For AgSbO₃ (ilmenite), $E_g$ = 2.4 eV.

Ag₂CO₃ has a 2.5 eV energy gap.

AgCrSe₂ exhibits an energy gap of around 0.5 eV.

For YbAgCu₄, the energy gap is zero.